Take the gap of NbO2F to be 3.2 eV. La2TiZnO6 is a wide-gap material. Its gap is around 3.9 eV. For LaScO3, E_g = 6.0 eV. With a gap of around 3.79 eV, HoVO4 is a wide-gap material. Another example is BaNb2P2O11, with a gap of 3.55 eV. PrCrO3 has a 3.2 eV gap. E_g(Na2Ca2(CO3)3) = 6.05 eV. E_g(RbAu(IO3)4) = 2.5 eV. The gap in Sr2ZnCu2(SO)2 amounts to 2.7 eV. The accepted value for the gap of YTaO4 is around 5.1 eV.